## Ca4.88Fe0.01Na0.08Ce0.01P3.01O12F0.09Cl0.91 (P63/m, in the basal plane, 295 to 1173 K)
Measured results
linear thermal expansion coefficient: 11 10⁻⁶/K